Experimental results

Researchers measured NaBr (Fm-3m, at 589.3 nm) and found that its refractive index is 1.6. When V0.994Fe0.006H2O3 (C2/c, at 589 nm, middle principal value) is measured, the refractive index is 1.9.